| Crystal | Band gap (eV) |
|---|---|
| vanadium oxymonochloride | 2.0 |
| strontium dodecaaluminate | 7.6 |
| LaMg0.6667Ta0.3333O3 | 4.6 |
| Sr0.97La0.03TiO3 | 3.12 |
| strontium pyrovanadate | 2.97 |
| Pb₂Pd(SeO₃)₂Cl₂ | 1.96 |